Table 7. Forbidden gap of some solids
Material	Eg (eV)
NdSF	2.6
Nd4InSbS9	2.12
neodymium	0
neodymium sesquiselenide (Nd2Se3)	1.6
NdMo6S8	0
Nd4Se3O4	1.87